Measured properties

## HgS (F-43m, powder, 618 K): Enthalpy of the transition from cinnabar (P3121) to zinc-blende metacinnabar, H(zinc blende) minus H(cinnabar), per mole of Hg-saturated (stoichiometric) HgS at the 345 degC transition; positive means cinnabar lies lower; uncertainty 400 cal/mol
Measured results
value: 1050 cal/mol

## Y (Im-3m, polycrystal, 1758 K): Enthalpy of bcc yttrium minus that of hexagonal close-packed yttrium (P63/mmc, not fcc, P63/m or Fddd) at their transition, 1485 °C, with no applied pressure; positive means that bcc lies higher (±46 cal/mol)
Measured results
value: 1189 cal/mol

## WO3 (P21/c): Heat absorbed per mole of WO3 on heating through the 330 degC transition (room-temperature monoclinic to orthorhombic, the first step towards the tetragonal phases; phases as assigned by diffraction in other work)
Measured results
value: 330 cal/mol

## UO2 (Fm-3m, polycrystal): Activation energy for the diffusion of impurity nitrogen through the UO2 lattice, from the kinetics of nitrogen release from pellets at high temperature
Measured results
value: 33400 cal/mol